| Crystal | E_g (eV) |
|---|---|
| Cu3DyS3 | 1.6 |
| Tl2Au4S3 | 1.63 |
| La0.92Bi1.08S3 | 0.98 |
| Sr2SiS4 | 4.35 |